Band gap
- Pb2V2Se2O11: 2.39 eV
- Ba5Nb4O15: 3.8 eV
- lutetium aluminum garnet (Lu3Al5O12): 7.0 eV
- yttrium gallium garnet (Y3Ga5O12): 6.6 eV
- Sr3Ti2O5F4: 3.51 eV
- strontium gallate (SrGa2O4): 4.7 eV